Reported measurements

When KLiSO4 (P63, at room temperature, by ultrasonic measurement, on a single crystal) is measured, the elastic constant C11 is 57.2 GPa.
Researchers measured BaLiF3 (Pm-3m) and found that its elastic constant C11 is 130 GPa.